- C10H11NO2 (P21, 296 K): unit cell (experimental) 9.7 Å³ per atom
- MgSiO3 (Pnma): unit cell (experimental) a = 4.93 Å, b = 6.9 Å, c = 4.78 Å, 8.1 Å³ per atom
- Co1.032Nb3S6 (P6322, 300 K): unit cell (experimental) a = 5.76 Å, c = 11.93 Å
- C10H8Br2Cl2N2Pd (P-1, 150 K): unit cell (experimental) 14.0 Å³ per atom
- HfC0.82 (Fm-3m): unit cell (experimental) a = 4.63 Å
- Rb2TaCuS4 (Fddd): unit cell (experimental) a = 5.6 Å
- NaPd3O4 (Pm-3n, powder, cubic NaPt3O4 type): unit cell (experimental) a = 5.65 Å
- C30H16N9 (P-1, 100 K): unit cell (experimental) 11.4 Å³ per atom
- HfMnGe (P-62m): unit cell (experimental) a = 6.7 Å, c = 3.8 Å
- EuZnB5O10 (P21/c, 293 K): unit cell (experimental) 9.0 Å³ per atom
- Pr2Au5F21 (P41212): unit cell (experimental) a = 8.3 Å, c = 25.89 Å, 15.9 Å³ per atom
- MnH8N4Cl2 (C2/m): unit cell (experimental) 10.0 Å³ per atom
- UNiGa (P-62m): unit cell (experimental) a = 6.73 Å
- LiAg3(IrO3)2 (C2/m, powder, 295 K): unit cell (experimental) a = 5.29 Å, b = 9.15 Å, c = 6.5 Å
- Sm (R-3m): unit cell (experimental) a = 3.62 Å, c = 26.25 Å, 33.1 Å³ per atom
- InCo3SnS2 (R-3m, 298 K): unit cell (experimental) a = 5.32 Å, c = 13.48 Å